Measured properties

- CaAl2 (Fd-3m): Lowest Al fraction x at which Ca(Zn1-xAlx)2 was found to keep the cubic MgCu2-type structure of CaAl2 (x = 0.9 to 1, so up to about 10% of the Al replaced by Zn); with more Zn, at x = 0.6 to 0.8, it is hexagonal MgNi2-type: value (measured) 0.9 Al fraction x in Ca(Zn1-xAlx)2